K0.3MoO3 is a narrow-gap material. Its band gap is 0.15 eV.

K2TiCu2S4 is a semiconductor with a band gap of 2.04 eV.

The band gap of KCu3S2 is 1.46 eV.

KLaGeS4's band gap is around 3.4 eV.

K2TeI6 exhibits a band gap of 1.38 eV.

For K2Hg3Ge2S8, the band gap is 2.7 eV.

For K2Ag2Sn2S6, E_g = 2.43 eV.

The accepted value for the band gap of K2ZnS2 is around 3.9 eV.

With a band gap of around 6.0 eV, KClO4 is an insulator.

KEuSiS4 is characterized by a band gap of around 1.72 eV.